Ba₂GdInSe₅ ($E_g$ = 2.24 eV) is a semiconductor.

For CsHgGdSe₃, $E_g$ = 2.54 eV.

The accepted value for the band gap of Gd₄O₄Se₃ is around 1.46 eV.

Gd₄GaSbS₉ is a semiconductor with a band gap of 2.41 eV.

GdAlO₃ exhibits a band gap of around 7.08 eV.

Gd₂TiZnO₆ ($E_g$ = 3.8 eV) is a wide-gap material.